Table 7. Band-gap energy of some solids
Material	Eg (eV)
Sr2Cu(ClO)2	2.0
Cd4P2Cl3	2.21
NbCl5	2.7
SnCl2	3.9